Laboratory data

PH8CN3O3 (P21, 293 K) by measurement -> unit cell 9.54 Å³ per atom
Ba17Dy16Zn8Pt4O57 (I4/m) by measurement -> unit cell a = 22.905 Å, c = 5.728 Å, 14.73 Å³ per atom
Ba2Mn3(AsO)2 (I4/mmm) by measurement -> unit cell a = 4.248 Å, c = 19.77 Å
EuMn2As2 (P-3m1, trigonal CaAl2Si2-type, hexagonal setting, 300 K) by measurement -> unit cell a = 4.285 Å, c = 7.222 Å